Nb₂PdSe₅ has no bandgap: it is a metal. Pd1.5Te2 has no bandgap: it is a metal. The bandgap of CaPd₂Ge₂ is 0 eV, as it is metallic. For UPd₂In, the bandgap is zero.